Reported measurements

formula, source, elastic constant C66 [GPa]
"Mn3Sn (P63/mmc, hexagonal kagome, antiferromagnetic, 300 K)", measured, 51
ZnS (P63mc), measured, 32